Experimental results

ZrH (P42/mmc, 290 K) | experimental | unit cell c = 4.97 Å
C12H10Cl2N4Pb (P-1, 100 K) | experimental | unit cell 12.64 Å³ per atom
CoSO4 (Cmcm, powder, 298 K) | experimental | unit cell b = 7.871 Å
SiP2O7 (P21/c) | experimental | unit cell 11.01 Å³ per atom
Cu3Sb0.94Sn0.06Se4 (I-42m, 97.2% dense) | experimental | unit cell a = 5.651 Å, c = 11.252 Å
ThOs2.04Si0.96C (Cmcm) | experimental | unit cell a = 3.964 Å, b = 11.155 Å, c = 7.17 Å
Tl5Te3 (I4/mcm) | experimental | unit cell a = 8.929 Å, c = 12.62 Å, 31.44 Å³ per atom
CrSi2 (P6422, powder) | experimental | unit cell a = 4.428 Å, c = 6.368 Å
CsPbBr3 (Pnma, 293 K) | experimental | unit cell a = 8.244 Å, b = 11.735 Å, c = 8.198 Å, 39.66 Å³ per atom
PdF4 (Fdd2, powder, 296 K) | experimental | unit cell a = 9.24 Å
Sc0.91V0.09N0.83O0.15 (Fm-3m, in the basal plane) | experimental | unit cell a = 4.461 Å
Cs2AgNbSe4 (Fddd) | experimental | unit cell a = 6.11 Å
Gd3GaO6 (Cmc21) | experimental | unit cell a = 8.991 Å, b = 11.28 Å, c = 5.48 Å, 13.89 Å³ per atom
Na1.99Sr1.01CdSb2 (Pmc21, 170 K) | experimental | unit cell a = 4.772 Å
Pu3Zn22 (I41/amd) | experimental | unit cell a = 8.85 Å, c = 21.18 Å, 16.59 Å³ per atom
Nb0.1Ta0.9Se2 (P63/mmc) | experimental | unit cell a = 3.434 Å
La3PI3 (I4132) | experimental | unit cell a = 12.427 Å, 34.27 Å³ per atom
CdS (P63mc, film, 190 nm) | experimental | unit cell c = 6.772 Å
Pb6NiWMnNbZrTiO18 (Pm-3m, ceramic, cubic perovskite, disordered B site) | experimental | unit cell a = 4.024 Å
TlF (I4/mmm) | experimental | unit cell a = 3.804 Å, c = 6.12 Å, 22.14 Å³ per atom
K2Cu5H8Cl8O6 (P21/c) | experimental | unit cell 15.51 Å³ per atom
C12H6CrN4NaO13 (C2, 295 K) | experimental | unit cell 13.63 Å³ per atom
Ta3.2Sb0.8 (Pm-3n, film, 85 nm) | experimental | unit cell a = 5.272 Å
Bi (R-3m, powder) | experimental | unit cell a = 4.546 Å, c = 11.853 Å